MnP4 (C2/c)
Band gap: 0.28 eV

Mn4Si7
Band gap: 0.6 eV

Mn3Ge
Band gap: 0 eV

MnAs
Band gap: 0 eV

Zn0.9Mn0.1Ga2Se4
Band gap: 2.34 eV

Mn3P
Band gap: 0 eV

UMn2Ge2
Band gap: 0 eV

ZnMn2O4
Band gap: 1.7 eV

KMnCuTe2
Band gap: 0.95 eV

Na8Mn2(Ge2Se6)2
Band gap: 1.95 eV